For SrBiClO2, the bandgap is approximately 3.5 eV.

SnO2 has a 3.6 eV bandgap.

Another example is LiFeP2O7, with a bandgap of 2.58 eV.

SrHfO3 is an insulator. Its bandgap is around 6.1 eV.

For Hg2Ta2O7, the bandgap is approximately 1.8 eV.

What is the bandgap of Be0.6Zn0.4O? It is 5.01 eV.